| Crystal | Bandgap (eV) |
|---|---|
| SbI3(S8)3 | 2.52 |
| FePS | 0.25 |
| Cu2ZnSnS0.92Se3.08 | 1.19 |
| CsCuZrS3 | 1.42 |
| La0.92Bi1.08S3 | 0.98 |
| CaLa2S4 | 2.7 |
| Zn5In2S8 | 2.84 |
| HoMo6S8 | 0 |
| CdSnSCl2 | 2.87 |
| AgAsS2 | 2.08 |